CuBr has a band gap of 2.99 eV. Zn2NBr is a wide-gap material with a band gap of around 3.28 eV. The band gap of Cs3Bi2Br6.75Cl2.25 (2.67 eV) is narrower than that of Cs2LiYBr6 (5.7 eV). Take the band gap of CsSnI2Br to be 1.4 eV. The band gap in Pb3.0SBr2.6I1.5 amounts to 2.33 eV.